{"formula": "MnNiSb (F-43m, in size, the intrinsic part, with the magnetisation along [110], from 2 to 300 K, by scaling of the Hall resistivity, on a single crystal)", "source": "experimental", "anomalous hall conductivity [S/cm]": 135}
{"formula": "Mn5Ge3 (P63/mcm, in size, magnetised along c, by Hall measurements, on a single crystal)", "source": "experimental", "anomalous hall conductivity [S/cm]": 965}